| Crystal | Gap (eV) |
|---|---|
| Nb2Ru3 | 0 |
| LiNb3O8 | 3.71 |
| Nb3S4 | 0 |
| Nb3Pt | 0 |